NbRuSi is a metal (Eg = 0 eV). NbBe2 is metallic, so its band gap is 0 eV. What is the band gap of Nb3S4? It has none, as it is a metal. For Nb5GaSn2, the band gap is zero. Nb3Cl8 is a semiconductor. Its band gap is approximately 1.12 eV. Nb3Ge has no band gap: it is a metal.